Experiment gives VOCl (Pmmn, roughly, at 2 K, by neutron diffraction, on a powder, for V) an ordered moment of 1.3 μB.